Some typical values of the band gap are 0 eV for HfOsP, 0 eV for Hf0.75Nb0.25, 2.02 eV for K4Hf3Se14, 1.13 eV for hafnium(IV) selenide, 0 eV for NiHf2 and 1.35 eV for HfS0.4Se1.6.